Reported measurements

| composition | unit cell, experimental |
|---|---|
| Ti0.95La0.05O2 (I41/amd, nanostructure) | a = 3.809 Å, c = 9.427 Å |
| LaMn7O12 (C2/m, powder) | b = 7.349 Å |
| Tb2Co3Al9 (Cmcm, powder) | c = 9.333 Å |
| VSbO4 (P42/mnm) | c = 3.06 Å |
| FeIn2S4 (Fd-3m, powder, inverse spinel, Fe/In mixed on 16d) | a = 10.613 Å |
| Cd0.68Mg0.32O (Fm-3m, rocksalt) | a = 4.564 Å |
| Sr2Mn3As2O2 (I4/mmm, powder, 300 K) | a = 4.141 Å, c = 18.822 Å |
| H4CN2O (P-421m, 60 K) | a = 5.57 Å, c = 4.688 Å, 9.09 Å³ per atom |